What is the band gap of V3Re7? It has none, as it is a metal. V3Re has a band gap of 0 eV. It is a metal. ReSeS possesses a band gap of 1.39 eV. Mo2Re is metallic, so its band gap is 0 eV.